Ti3GaO
Band gap: 0 eV

silver aluminium oxide
Band gap: 2.95 eV

YTiO3
Band gap: 1.0 eV

Bi4O7
Band gap: 1.82 eV

TlMo6O17
Band gap: 0 eV

Bi3O4Cl
Band gap: 2.8 eV